Table 2. Band gap of some solids
Material	$E_g$ (eV)
Rb2Cd(SeO3)2	4.75
CdTl2SnSe4	1.39
Na6CdS4	2.92
Cd0.45Mg0.55Se	2.82
Li4CdGe2S7	3.6
CdTl2Se4	0.84